The band-gap energy is 0.35 eV for FeGa2.466Al0.534, 1.02 eV for CuIn0.88Ga0.12Se2, 1.89 eV for Ga0.85In0.15Se, 1.49 eV for Al0.8Ga0.2Sb, 2.84 eV for digallium trisulfide (Ga2S3) and 5.7 eV for GGG (Gd3Ga5O12).